Measured properties

composition	unit cell (experimental)
Mn2CrSbO6 (P21/c, powder, 300 K)	a = 5.218 Å, b = 5.371 Å
BH4C3N2Cl3 (P-1, 173 K)	13.41 Å³ per atom